LiNb0.3Ta0.7O3 is a wide-gap material with a band gap of about 4.09 eV.

Lanthanum manganite (LaMnO₃) is a semiconductor with a band gap of 1.1 eV.

Consider copper metaborate, which has a band gap of 4.0 eV.

YNMO is a semiconductor whose band gap is 1.68 eV.